With a band gap of 3.34 eV, NiAl2O4 is a wide-gap material.

The conduction band of Eu2CuO4 lies approximately 1.7 eV above its valence band.

The band gap of Rh2O3 (I) (1.4 eV) is narrower than that of BaAl2B2O7 (6.19 eV).